Experiment gives C11H6O4 (P-1, 293 K) a unit cell of 10.30 Å³ per atom.
Experiments find that Pb3CdNb2O9 (Pm-3m, powder, cubic perovskite (average structure), 300 K) has a unit cell of a = 4.139 Å.
Experiments find that Mn2P2O7 (C2/m, powder, 296 K) has a unit cell of a = 6.62 Å, b = 8.578 Å, c = 4.538 Å.
Experiments find that GaN (P63mc, film, 21.5 nm) has a unit cell of a = 3.207 Å.
Experiment gives C8H10O4 (P21, 291 K) a unit cell of a = 5.388 Å, b = 12.812 Å, c = 6.044 Å.
Experiment gives YbPdAs (P-62m, powder, hexagonal ZrNiAl-type, 4 K) a unit cell of a = 6.963 Å, c = 3.917 Å.
Experiments find that CuC6O10N6H12 (P-1, 120 K) has a unit cell of 9.22 Å³ per atom.
Experiment gives NbTaSe4 (P63/mmc) a unit cell of a = 3.44 Å, c = 12.66 Å.
Experiment gives SbPdSe (P213) a unit cell of a = 6.318 Å, 21.02 Å³ per atom.
Experiment gives TiO2 (Pbca) a unit cell of a = 5.145 Å, b = 9.184 Å, c = 5.447 Å, 10.72 Å³ per atom.
Experiments find that YNi (Pnma) has a unit cell of a = 7.156 Å, b = 4.124 Å, c = 5.515 Å, 20.34 Å³ per atom.
Experiment gives MnSiRu2 (Fm-3m, powder) a unit cell of a = 5.887 Å.
Experiments find that Zr2Ga3 (Fdd2) has a unit cell of a = 9.444 Å, b = 13.755 Å, c = 5.497 Å, 17.85 Å³ per atom.
Experiment gives Am (P63/mmc) a unit cell of a = 3.474 Å, c = 11.25 Å, 29.40 Å³ per atom.
Experiment gives Cu2C3N4H5SCl (C2/c, 296 K) a unit cell of 12.43 Å³ per atom.
Experiment gives Nd2ZnIrO6 (P21/c, powder, monoclinic double perovskite, P21/n setting, 300 K) a unit cell of a = 5.47 Å, b = 5.731 Å, c = 7.806 Å.
Experiments find that NiS1.57Se0.43 (Pa-3, 12 K) has a unit cell of a = 5.733 Å.
Experiments find that C18H4F14N4 (P21/c, 100 K) has a unit cell of a = 6.776 Å, b = 5.063 Å.
Experiments find that Sm7VSe8O4 (Pbam) has a unit cell of a = 14.2 Å, b = 15.451 Å, c = 3.951 Å, 21.67 Å³ per atom.
Experiments find that ScTeO3F (Pnna) has a unit cell of b = 22.062 Å.
Experiment gives La0.7Sr0.3TiO3 (Pnma) a unit cell of c = 5.577 Å.
Experiments find that C14H5F5O3S (P2/c, 100 K) has a unit cell of 11.44 Å³ per atom.
Experiment gives NaMnO2 (Pmmn) a unit cell of a = 2.859 Å, b = 4.785 Å, c = 6.338 Å, 10.84 Å³ per atom.
Experiments find that KAuSe5 (Ibam) has a unit cell of a = 8.625 Å, b = 11.293 Å, c = 16.425 Å, 28.57 Å³ per atom.